Cs3Bi0.8Sb1.2Br9 is a semiconductor with a gap of 2.45 eV. Mo6S6Br2 is a metallic conductor, and has no gap.